LaRu2As2 is a metal, with no band gap.

Magnesium silicon arsenide's band gap is approximately 1.83 eV.

La4As3 has a band gap of 0 eV. It is a metal.

The band gap in KTiAsO5 amounts to 3.29 eV.

OsAs2 (Eg = 0.9 eV) is a semiconductor.

Antimony arsenide (SbAs) is metallic, so its band gap is 0 eV.